For nickelous fluoride (NiF2), the forbidden gap is 9.0 eV.

Nickel disulfide and nickel bromide have forbidden gaps of 0.27 and 3.5 eV, respectively.

HfNi2Al is a metal (Eg = 0 eV).

LaNiSn has a forbidden gap of 0 eV. It is a metal.

What is the forbidden gap of nickel(II) chromite? It is 1.8 eV.